Mo2Ti2AlC3 is a metal (E_g = 0 eV).

Rb2HC3N3O3 has a band gap of 4.96 eV.

What is the band gap of Mo3C2? It has none, as it is a metal.

YC2 is a metallic conductor, and has no band gap.

C6Li has no band gap: it is a metal.

Cr3C2 is a metal, with no band gap.